Reported measurements

compound, source, cohesive energy [eV per atom]
"Al (Fm-3m, with the zero-point energy taken out)", measured, 3.43
"Pd (Fm-3m, with the zero-point energy taken out)", measured, 3.93